Table 5. Gap of some solids
Material	Eg (eV)
BaIn2O4	2.8
NH4Zn2BO3Cl2	6.53
Na2La2Ti3O10	3.5
Li2GeO3	6.0
Bi0.6Dy0.4VO4	2.62
TmCrO3	3.29